Some typical values of the energy gap are 0.9 eV for OsAs₂ and 2.43 eV for Hg₃AsS₄Br.